| Crystal | Band gap (eV) |
|---|---|
| Ga1.04In0.96P2 | 1.9 |
| Tl0.8In0.8Sn0.2Se2 | 1.79 |
| AgInS₂ (chalcopyrite) | 1.9 |
| Sr₂InO₃CuS | 2.29 |
| BaIn₂Se₄ | 2.62 |
| Nb₃In | 0 |